Table 5. Bandgap of some solids
Material	Eg (eV)
GaP0.2As0.8	1.65
TiGa3	0
Al0.8Ga0.2Sb	1.49
Li0.9Zn0.1Ge1.9Ga0.1N3	3.72